{"formula": "TiN (Fm-3m, film): Formation energy per unit length of a monatomic [110]-oriented step (Ti or N edge termination unknown) on the bare TiN(001) surface (positive: energy cost relative to the flat terrace), uncertainty ±50 meV/Å", "source": "lab-measured", "value [meV/A]": 210}